Reported measurements

SmSF (P4/nmm) | lab-measured | unit cell a = 3.884 Å, c = 6.88 Å, 17.29 Å³ per atom
HfGeTe (P4/nmm) | lab-measured | unit cell a = 3.87 Å, c = 8.5 Å
Ba3AlF9 (Pnc2) | lab-measured | unit cell a = 7.532 Å, b = 14.867 Å, c = 14.573 Å, 15.69 Å³ per atom
Ba2LaRuO6 (P21/c) | lab-measured | unit cell 15.70 Å³ per atom
TbPO4 (Cmcm, powder, anhydrite-type orthorhombic, Bmmb setting) | lab-measured | unit cell a = 6.934 Å, b = 6.947 Å, c = 6.151 Å
GdTlPd (P-62m) | lab-measured | unit cell a = 7.766 Å, c = 3.807 Å, 22.09 Å³ per atom
ZrAsPd (Pmmn) | lab-measured | unit cell a = 3.887 Å, b = 19.288 Å, c = 6.69 Å, 16.72 Å³ per atom
KMnVO4 (P21/c, 293 K) | lab-measured | unit cell 14.10 Å³ per atom
Nb3ICl6 (Pa-3) | lab-measured | unit cell a = 12.578 Å, 24.87 Å³ per atom
NdNiO3 (Pnma) | lab-measured | unit cell a = 5.382 Å, b = 7.61 Å, c = 5.389 Å, 11.04 Å³ per atom
Nb0.984Cr2.016 (Fd-3m) | lab-measured | unit cell a = 6.988 Å
CH2N5 (P21/c, 295 K) | lab-measured | unit cell 10.74 Å³ per atom
Li4GeO4 (Cmcm) | lab-measured | unit cell a = 7.76 Å, b = 7.36 Å, c = 6.05 Å, 9.60 Å³ per atom
NaSbO3 (Pnma) | lab-measured | unit cell a = 5.438 Å, b = 7.662 Å, c = 5.382 Å, 11.21 Å³ per atom
Ag2S (P21/c, powder, alpha, monoclinic acanthite, P21/c setting, 298 K) | lab-measured | unit cell a = 4.229 Å, b = 6.932 Å, c = 9.535 Å
Co0.25TiS2 (P-3m1, 2a x 2a ordered insertion compound of 1T-TiS2) | lab-measured | unit cell c = 5.636 Å